Some typical values of the forbidden gap are 0.18 eV for Al₂(FeSi)₃, 1.75 eV for Lu0.5Sc0.5FeO3, 0.5 eV for LuFe₂O₄ and 2.2 eV for Sr₃Fe₂Cl₂O₅.